Values from experiment

- CdS (P63mc): Pressure coefficient dEg/dP of the band gap of wurtzite CdS, from thermal gaps measured on two isobars near 1 and 12.7 kbar (positive means the gap widens under pressure): value (experimental) 4 1e-6 eV/bar